## PdO (P42/mmc, film, optical transmittance)
Lab-measured results
band gap: 0.8 eV

## Al0.66Ga0.34As (F-43m, photoluminescence, 2 K)
Lab-measured results
band gap: 2.1 eV

## Sm2Ti2S2O5 (I4/mmm)
Lab-measured results
band gap: 2.13 eV

## CsSnBr2Cl (Pm-3m, diffuse reflectance, 295 K)
Lab-measured results
band gap: 1.9 eV

## BaCu2GeSe4 (P3121, film, Elliott fit to the absorption edge derived from quantum efficiency, 295 K)
Lab-measured results
band gap: 2.03 eV

## MgCr2O4 (Fd-3m, nanostructure, UV-vis absorbance)
Lab-measured results
band gap: 3.47 eV

## Sr3MgSi2O8 (P21/c, powder, monoclinic P21/a, diffuse reflectance spectroscopy)
Lab-measured results
band gap: 5.96 eV

## Ca5Sb2(NH)2 (Pbam, powder, UV-vis reflectance)
Lab-measured results
band gap: 1.88 eV

## YbSe (Fm-3m, lower end of a quoted experimental range)
Lab-measured results
band gap: 1.35 eV

## BaCu2GeS4 (P3121, powder)
Lab-measured results
band gap: 2.47 eV

## Cd0.325Zn0.675Se (F-43m, zincblende, spectroscopic ellipsometry, 300 K)
Lab-measured results
band gap: 2.25 eV

## PtSe2 (P-3m1, monolayer, 1T monolayer, scanning tunnelling spectroscopy, 77 K)
Lab-measured results
band gap: 2.0 eV

## CuIn0.82Ga0.18S2 (I-42d, chalcopyrite, external quantum efficiency)
Lab-measured results
band gap: 1.63 eV

## SrFBiS2 (P4/nmm, powder, tetragonal layered, optical absorption)
Lab-measured results
band gap: 1.07 eV

## CdS (P63mc, nanostructure, diffuse reflectance)
Lab-measured results
band gap: 2.56 eV

## BaZrS3 (Pnma, film, orthorhombic distorted perovskite (GdFeO3 type), photoluminescence)
Lab-measured results
band gap: 1.84 eV

## Cu2PHO5 (Pnnm, powder, diffuse reflectance)
Lab-measured results
band gap: 3.43 eV

## KCuLa2S6 (C2/c, powder, diffuse reflectance, 295 K)
Lab-measured results
band gap: 2.4 eV

## Li0.2Na0.8AsSe2 (Pc)
Lab-measured results
band gap: 1.72 eV

## Sm2MnNiO6 (P21/c, nanostructure, UV-visible)
Lab-measured results
band gap: 1.41 eV

## BaCu2SnS4 (P3121, film)
Lab-measured results
band gap: 2.03 eV

## Pb0.865Sr0.135Se (Fm-3m, rock salt, FTIR transmission, 300 K)
Lab-measured results
band gap: 0.58 eV

## K3Sb (P63/mmc, film, optical absorption and photoconductivity)
Lab-measured results
band gap: 1.1 eV

## (Al0.11Ga0.89)2O3 (C2/m, beta, monoclinic, optical transmission)
Lab-measured results
band gap: 4.88 eV